Table 2. Band gap of some solids
Material	E_g (eV)
SrSn4	0
Nb3Sn2	0
Ba3Sn0.87Bi2.13Se8	0.79
Li2ZnSnSe4	2.0